The band-gap energy is 1.53 eV for SnS0.83Se1.17, 2.0 eV for Pb7S2Br10, 0.78 eV for FeAsS and 1.1 eV for Sn2S3.